Reported measurements

formula, source, unit cell
BaY2CoO5 (Pnma), measured, "a = 12.287 Å, b = 5.713 Å, c = 7.067 Å, 13.78 Å³ per atom"
"SrFe12O19 (P63/mmc, magnetoplumbite)", measured, "a = 5.884 Å, c = 23.05 Å"
"DyNiC2 (Amm2, polycrystal, 295 K)", measured, b = 4.505 Å
"C4H3HgI2N2 (Cmcm, 296 K)", measured, "a = 14.502 Å, b = 17.074 Å, c = 6.745 Å, 17.40 Å³ per atom"